Take the energy gap of SnSe0.7Te0.3 to be around 0.64 eV. HfS1.2Se0.8 (Eg = 1.66 eV) is a semiconductor. Bismuth selenoiodide (BiSeI) possesses an energy gap of 1.32 eV. MnCu2GeSe4 is characterized by an energy gap of approximately 1.48 eV. The energy gap is 1.0 eV in iridium diselenide (IrSe2), against 0.5 eV in LaBiSSeO.